gallium nitride
Energy gap: 3.4 eV

Al23O27N5
Energy gap: 6.2 eV

Zr2.86N3.52O0.48
Energy gap: 1.75 eV

SrSi2O2N2
Energy gap: 5.88 eV

BaSiN2
Energy gap: 4.1 eV

BC2N
Energy gap: 2.0 eV

Mn3AlN
Energy gap: 0 eV

Mn0.47Zn0.53SiN2
Energy gap: 3.8 eV

trinickel nitride
Energy gap: 0 eV

Zn0.51Ga0.49N0.49O0.51
Energy gap: 2.65 eV